Measured properties

CrPS4 (C2, monoclinic layered) was studied experimentally, and its unit cell equals a = 10.871 Å, b = 7.254 Å, c = 6.14 Å.
As measured, BaAlSi (P6/mmm) is found to have a unit cell of c = 5.142 Å.
H4C4SNClO (P21/c, 173 K) was studied experimentally, and its unit cell equals 12.77 Å³ per atom.
Ti2GaN (P63/mmc) was studied experimentally, and its unit cell equals c = 13.3 Å.
RbGeBiS4 (P21/c, 153 K) was studied experimentally, and its unit cell equals 27.41 Å³ per atom.
La3GeI3 (I4132) was studied experimentally, and its unit cell equals a = 12.604 Å, 35.75 Å³ per atom.
HfSO (P213) was studied experimentally, and its unit cell equals a = 5.682 Å.
K3Fe5P6O24 (C2/c, 293 K) was studied experimentally, and its unit cell equals 14.05 Å³ per atom.
As measured, SrMnSn (P4/nmm) is found to have a unit cell of a = 4.65 Å, c = 7.74 Å, 27.89 Å³ per atom.
As measured, Er3Cu4Ge4 (Immm) is found to have a unit cell of a = 4.152 Å, b = 6.605 Å, c = 13.789 Å, 17.19 Å³ per atom.
Sb10Te3 (R-3m, 293 K) was studied experimentally, and its unit cell equals a = 4.289 Å, c = 75.51 Å, 30.84 Å³ per atom.
As measured, H10PtC2N2Cl2 (P21/c, 293 K) is found to have a unit cell of 10.75 Å³ per atom.